The bandgap is 2.05 eV for GaSe, 2.22 eV for Hg3Se2Br2, 1.92 eV for Ga0.90In0.10Se, 2.06 eV for Cu3PS3Se, 1.92 eV for SnS1.74Se0.26 and 2.62 eV for Li2MgSnSe4.